The accepted value for the band gap of HgSb4S8 is 1.68 eV.

Ni3Sn2S2 is a metallic conductor, and has no band gap.

The valence and conduction bands of LaYbS3 are separated by 1.6 eV.

Another example is osmium disulfide, with a band gap of around 2.0 eV.